Some typical values of the band gap are 1.75 eV for Cu2CdGeS2.4Se1.6, 0.34 eV for PbTe0.45Se0.35S0.2, 1.6 eV for Pb3Sb8S15, 2.2 eV for La5Ti2AgS5O7, 2.52 eV for Cd4GeS6, 2.2 eV for K2CdSnS4, 3.3 eV for BPS4, 2.32 eV for Ca2SnS4, 1.95 eV for RbCuTeS3 and 4.35 eV for Sr2SiS4.